Eg(SnP2S6) = 2.3 eV. LaPO4 exhibits a bandgap of about 8.7 eV.